Values from experiment

compound, source, value [eV per unit x]
"HgSe (F-43m): Slope dEg/dx of the gap Eg = E(Γ6) − E(Γ8) of Hg1-xMnxSe with the fraction x of Hg replaced by Mn, at low temperature, for x up to 0.115 (positive: Mn raises Eg from −0.279 eV, inverted, in HgSe at 0 K)", experimental, 4.4
"CdTe (F-43m, 77 K): Slope dE0/dx of the band-edge reflectivity maximum E0 of Cd1-xFexTe with Fe fraction x on the Cd site, for x up to 0.05 at 77 K (positive means Fe widens the gap; E0 is 1.575 eV at x = 0)", experimental, 1.44